Er(FeGe)₂ is metallic, so its bandgap is 0 eV.

What is the bandgap of Er₂S₃? It is 2.58 eV.

What is the bandgap of ErNi₂B₂C? It has none, as it is a metal.

MgEr₂S₄ has a 2.38 eV bandgap.

The conduction band of NaEr(MoO₄)₂ lies 3.69 eV above its valence band.

The bandgap is 3.64 eV in Lu0.5Dy0.5VO4, against 3.1 eV in ZnDy₂S₄.

For DyCrO₃, the bandgap is about 3.28 eV.

Cu₃DyS₃'s bandgap is 1.6 eV.

Another example is DyOCl, with a bandgap of 5.72 eV.